Table 6. Bandgap of some solids
Material	E_g (eV)
Hf2Se3S	1.35
Er2Ti2S2O5	1.94
CuIn5S8	1.3
CdS (wurtzite)	2.42
gadolinium sesquisulfide	2.55
Pb2GeS4	2.29
FeTa3S6	0
Cu2BaSnSe2S2	1.63
K2TiCu2S4	2.04
HgEuSnS4	2.14